The gap is 0.9 eV for AgAsSe₂, 1.45 eV for Ba₂As₂Se₅, 0 eV for CaCsFe₄As₄, 0 eV for UAsSe, 2.0 eV for Ga0.25Al0.75As, 1.83 eV for magnesium silicon arsenide, 1.6 eV for Pb₉As₄S₁₅, 0.58 eV for In0.7Ga0.3As, 0 eV for nickel monoarsenide (NiAs) and 1.64 eV for Pb₂As₂S₅.